Measured properties

formula	value (measured) [at.% Mg]
CaZn11 (I41/amd, polycrystal, 608 K): Solid solubility limit of Mg in CaZn11 at 335 °C, as a share of all atoms: Mg replaces Zn up to this amount (about one Zn atom in 11) while Ca stays at 8.3 at.%	8.4